For Tl2HgGeSe4, the band gap is approximately 1.28 eV.

What is the band gap of Mn0.55Zn0.45GeN2? It is 2.6 eV.

SrGeO3 (Pm-3m) is a semiconductor. Its band gap is 2.7 eV.

Tl2GeTe5 has a band gap of around 0.17 eV.

What is the band gap of Ru2Ge3 (high-temperature)? It is 0.34 eV.

Ti0.77Ge0.23O2's band gap is about 3.03 eV.

Germanium selenide has a band gap of about 1.16 eV.

Ag2BaGeS4 has a band gap of 2.12 eV.

CsGeB3O7 is an insulator with a band gap of around 5.76 eV.

Hg2GeTe4 has a band gap of approximately 0.4 eV.